Another example is CeRu4P12, with a gap of 0.08 eV. What is the gap of Sn7Ru3? It has none, as it is a metal. For Mo3Ru, the gap is zero. PdRhO2 is a metal, with no gap.